Reported measurements

Cd5Mo2P8O28 (C2/c) | measured | unit cell 12.4 Å³ per atom
In2S3 (I41/amd, powder, tetragonal beta, ordered-vacancy defect spinel, 309 K) | measured | unit cell a = 7.62 Å, c = 32.36 Å
Ge (Fd-3m, 298 K) | measured | unit cell a = 5.66 Å, 22.6 Å³ per atom
LiC6N4 (P2/c, 150 K) | measured | unit cell 15.2 Å³ per atom